Bi(SbTe2)3 has a band gap of 0.17 eV.

The band gap of KLaGeS4 is 3.4 eV.

The valence and conduction bands of copper germanium sulphide (Cu2GeS3) are separated by 1.59 eV.

The valence and conduction bands of Cu2CdSiS4 are separated by about 2.45 eV.

The accepted value for the band gap of BaSnS2 is 2.4 eV.

It takes around 2.29 eV to lift an electron across the band gap of Cu0.635Ga0.62Ge0.375S2.